Forbidden gap
- Bi0.5Y0.5VO4: 2.7 eV
- Cu3BiS3: 1.2 eV
- Bi4O7: 1.82 eV
- La0.92Bi1.08S3: 0.98 eV
- RbPb2Br5: 3.51 eV
- CuTeBr: 1.4 eV
- Rb3Bi2Br9: 2.62 eV
- tin dibromide: 3.4 eV
- lead bismuth oxybromide (PbBiO2Br): 2.47 eV
- niobium pentabromide: 2.0 eV